The band gap of LuSi is 0 eV, as it is metallic.

Lu2NiMnO6 has a 1.56 eV band gap.

What is the band gap of LiLuF4? It is 11.0 eV.

Lu(FeGe)2 is a metal, with no band gap.

Take the band gap of Cu3LuS3 to be 1.5 eV.

What is the band gap of LuRh5? It has none, as it is a metal.